Reported measurements

composition	effective paramagnetic moment (experimental) [μB]
UBe13 (Fm-3c, at high temperatures, from the magnetic susceptibility)	3.1
CeIrSi (P213, fitted above 75 K, by magnetic susceptibility, on a polycrystal)	2.53